{"formula": "AgIn5Te8 (I-42m, UV-vis absorption)", "source": "lab-measured", "band gap [eV]": 0.99}